CaCsFe₄As₄ is metallic, so its band gap is 0 eV. The band gap of vanadium arsenide (VAs) is 0 eV, as it is metallic. It takes 2.1 eV to lift an electron across the band gap of diarsenic triselenide (As₂Se₃). Arsenious sulfide (As₂S₃) is characterized by a band gap of 2.5 eV. Ga2.5As1.5Se1.5 possesses a band gap of around 1.6 eV. As0.41P0.59 is a narrow-gap material. Its band gap is approximately 0.19 eV. With a band gap of around 1.9 eV, PrZnAsO is a semiconductor. SrOs₄As₁₂ is metallic, so its band gap is 0 eV. The band gap of RbFe₂As₂ is 0 eV, as it is metallic. The band gap of KHgAs is 0.14 eV.